Take the gap of SrCdGeS4 to be about 2.6 eV. Sr(SbO3)2 exhibits a gap of around 5.0 eV. The conduction band of SrPbO3 lies 1.76 eV above its valence band. How wide is the gap in SrCaTa2(NO2)2? It's 2.35 eV.